Tantalum ditelluride (TaTe2) is metallic, so its band gap is 0 eV.

TaV2 is a metallic conductor, and has no band gap.

Take the band gap of gallium orthotantalate to be about 4.61 eV.

With a band gap of around 2.27 eV, Ta0.5Hf0.5N0.5O1.5 is a semiconductor.

Magnesium tantalate is a wide-gap material whose band gap is 4.28 eV.

OsTa is a metal, with no band gap.

Tl3TaS4 possesses a band gap of approximately 2.6 eV.

What is the band gap of Nb0.78Ta0.22CuO3? It is 1.97 eV.

What is the band gap of NiTa2? It has none, as it is a metal.

Pentatantalum trisilicide is a metallic conductor, and has no band gap.